KSb has a 0.9 eV forbidden gap.

KZrCuSe₃ is a semiconductor. Its forbidden gap is about 0.9 eV.

Take the forbidden gap of KCuLa₂S₆ to be about 2.4 eV.

K₃Sb (α) is known to have a forbidden gap of about 1.1 eV.